Ga0.995B0.005Se
Band-gap energy: 1.96 eV

B6P
Band-gap energy: 3.3 eV